Another example is Cu2ZnGeSe4, with a band gap of around 1.63 eV.

Ti0.96Cu0.04O2 has a band gap of 3.06 eV.

How wide is the band gap in CuBi(WO4)2? It's approximately 1.8 eV.

The band gap of Cu(NCS)2 is about 1.3 eV.